Table 3. Energy gap of some solids
Material	Eg (eV)
Ge0.914Sn0.086	0.59
SnC₂(SN)₂	3.37